CsCuZrS₃'s band gap is 1.42 eV. BaZr0.8Sn0.2O3 has a band gap of 4.5 eV. Zr₃Al₂ has a band gap of 0 eV. It is a metal. Zr₃Sn has no band gap: it is a metal.